Bandgap
- Gd4GaSbS9: 2.41 eV
- GdSF: 2.53 eV
- YGe: 0 eV
- SrCdGeS4: 2.6 eV
- TaIrGe: 1.64 eV
- BaCdGeSe4: 1.77 eV
- BaGa2GeS6: 3.26 eV
- Sr2GeSe4: 2.0 eV
- Cu2EuGeS4: 2.32 eV
- Ge5Ir3La2: 0 eV